{"formula": "C7H7IO2 (P21, 100 K)", "source": "lab-measured", "unit cell": "11.29 Å³ per atom"}
{"formula": "CuC6N5H4 (P-1, 293 K)", "source": "lab-measured", "unit cell": "10.60 Å³ per atom"}
{"formula": "BaMn1.6Fe0.4As2 (I4/mmm)", "source": "lab-measured", "unit cell": "a = 4.137 Å, c = 13.388 Å"}
{"formula": "Er4NiMg (F-43m)", "source": "lab-measured", "unit cell": "a = 13.543 Å"}
{"formula": "Ta3B4 (Immm)", "source": "lab-measured", "unit cell": "a = 3.13 Å, b = 3.29 Å, c = 14 Å, 10.30 Å³ per atom"}
{"formula": "CaTiSiO5 (P21/c)", "source": "lab-measured", "unit cell": "a = 6.555 Å"}
{"formula": "AgBiTe2 (Fm-3m)", "source": "lab-measured", "unit cell": "a = 6.16 Å"}
{"formula": "CuH4C3IN (Pcca, 293 K)", "source": "lab-measured", "unit cell": "a = 14.81 Å, b = 10.103 Å, c = 6.882 Å, 12.87 Å³ per atom"}
{"formula": "Ce3Ni1.69Sn7 (Cmmm, 295 K)", "source": "lab-measured", "unit cell": "a = 4.556 Å, b = 27.3 Å, c = 4.572 Å"}
{"formula": "HfGa2 (I41/amd)", "source": "lab-measured", "unit cell": "a = 4.046 Å, c = 25.446 Å, 17.36 Å³ per atom"}
{"formula": "MgZn(FeO2)4 (Fd-3m)", "source": "lab-measured", "unit cell": "a = 8.406 Å"}
{"formula": "Ba3BiRu2O9 (C2/c, 293 K)", "source": "lab-measured", "unit cell": "15.02 Å³ per atom"}
{"formula": "SrSO4 (Pnma)", "source": "lab-measured", "unit cell": "a = 8.377 Å, b = 5.35 Å, c = 6.873 Å, 12.83 Å³ per atom"}
{"formula": "AsS (P21/c, 293 K)", "source": "lab-measured", "unit cell": "24.99 Å³ per atom"}
{"formula": "TiTe (P63/mmc)", "source": "lab-measured", "unit cell": "a = 3.834 Å, c = 6.39 Å, 20.34 Å³ per atom"}
{"formula": "C5H8N4O4 (P21/c, 100 K)", "source": "lab-measured", "unit cell": "a = 7.812 Å, b = 6.938 Å, c = 14.118 Å"}